Table 5. Gap of some solids
Material	E_g (eV)
SrScCuS3	2.24
copper germanium sulfide	1.59
CuLa3GeSe7	2.0
copper manganese tin sulfide	1.59
Cu3Pt	0
SrNdCuS3	1.94
Cu0.55Ag0.4InTe2	0.89
MgCu2	0
Na3CuSnSe4	2.07
CuTeBr	1.4